Measured properties

By experiment, one obtains for C (P63/mmc, monolayer, graphene monolayer, 300 K) a unit cell of a = 2.45 Å. By experiment, one obtains for LiPPbO4 (Pna21) a unit cell of a = 7.982 Å, b = 18.626 Å, c = 4.938 Å, 13.11 Å³ per atom. By experiment, one obtains for RhSbO4 (P42/mnm) a unit cell of c = 3.107 Å. By experiment, one obtains for Hg3Te2Br2 (I213) a unit cell of a = 9.54 Å, 31.01 Å³ per atom. By experiment, one obtains for LuNiAl4Ge2 (R-3m, polycrystal) a unit cell of a = 4.061 Å, c = 30.595 Å. Measurements on Tb3.031Ga4.969O12 (Ia-3d, 298 K) yield a unit cell of a = 12.352 Å. Measurements on Na2CoSiO4 (Pna21, powder, orthorhombic stuffed cristobalite, Pna21, 300 K) yield a unit cell of a = 10.955 Å, b = 5.252 Å, c = 7.044 Å. Measurements on C18H18CoN4O6 (P-1, 150 K) yield a unit cell of 9.68 Å³ per atom. Measurements on ScInAu2 (Fm-3m) yield a unit cell of a = 6.692 Å, 18.73 Å³ per atom. By experiment, one obtains for Ba6Mg11F34 (P-1) a unit cell of 13.25 Å³ per atom. Measurements on La2TeO2 (I4/mmm) yield a unit cell of a = 4.113 Å, c = 13.08 Å, 22.13 Å³ per atom. By experiment, one obtains for C2H5P3N4SCl4 (P21/c, 298 K) a unit cell of 16.18 Å³ per atom. Measurements on Mn0.456Fe1.544AlB2 (Cmmm) yield a unit cell of a = 2.929 Å, b = 11.019 Å, c = 2.888 Å. By experiment, one obtains for Gd3GaN (Pm-3m, powder) a unit cell of a = 4.8 Å. Measurements on H2O (P41212) yield a unit cell of a = 6.73 Å, c = 6.83 Å, 8.59 Å³ per atom. By experiment, one obtains for Ce3Bi4Ni3 (I-43d, powder, cubic Y3Sb4Au3 type, 300 K) a unit cell of a = 9.771 Å. Measurements on UB4 (P4/mbm) yield a unit cell of a = 7.08 Å, c = 3.978 Å, 9.97 Å³ per atom. By experiment, one obtains for NiC2O6N10H14Cl2 (P21/c, 173 K) a unit cell of 9.83 Å³ per atom. By experiment, one obtains for Nb2In0.8Sn0.2C (P63/mmc, 293 K) a unit cell of a = 3.177 Å, c = 14.303 Å. Measurements on C10H9N3 (P-1, 200 K) yield a unit cell of a = 8.008 Å, b = 8.161 Å, c = 8.197 Å. By experiment, one obtains for Yb1.86Ni21B6 (Fm-3m) a unit cell of a = 10.641 Å. By experiment, one obtains for RhIn3 (P42/mnm) a unit cell of a = 6.983 Å, c = 7.111 Å. Measurements on CrP4 (C2/c, powder) yield a unit cell of a = 5.192 Å, b = 10.761 Å, c = 5.77 Å. Measurements on TiSiRu (Ima2) yield a unit cell of a = 7.035 Å, b = 11.192 Å, c = 6.473 Å, 14.16 Å³ per atom.